LaNbO4's band gap is around 4.35 eV. LaRhIn5 is metallic, so its band gap is 0 eV. How wide is the band gap in La3WO6Cl3? It's 3.84 eV. Take the band gap of La3Sb4Au3 to be approximately 0.15 eV.